How wide is the band gap in ZnEuGeS4? It's about 2.26 eV.

The valence and conduction bands of Er3GaS6 are separated by 3.08 eV.

CsZnErTe3 is a semiconductor with a band gap of 2.12 eV.

With a band gap of about 3.54 eV, SrEr2S4 is a wide-gap material.

ErPd2Sn is metallic, so its band gap is 0 eV.

What is the band gap of ErB4Rh4? It has none, as it is a metal.